What is the band gap of NaSn0.5Mn0.5S2? It is around 0.7 eV. CsSn₂Br₅ has a wider band gap (3.3 eV) than CsSnBr0.99Cl2.01 (2.42 eV). Cs2SnCl2.35Br3.65 is a wide-gap material with a band gap of 3.4 eV. The band gap is 1.6 eV in ZnSnP₁₄, against 0.7 eV in zinc tin arsenide. SnZrSe₃ possesses a band gap of 1.07 eV. Another example is Cu2ZnSn0.5Si0.5S4, with a band gap of about 1.7 eV. Ce₃Sn has no band gap: it is a metal. The conduction band of Tl₂Sn(AsSe₃)₂ lies 1.08 eV above its valence band.